Some typical values of the band gap are 1.41 eV for Cu1.85Zn0.66Cd0.44SnS4.1 and 1.7 eV for ZnMn2O4.